The band gap is 0 eV for CuRh₂S₄, 0 eV for RhTe₂, 0 eV for Rh₃Th₇, 0 eV for LaRhSi₃, 0 eV for ZrRhSi and 0 eV for Ca₃B₆Rh₈.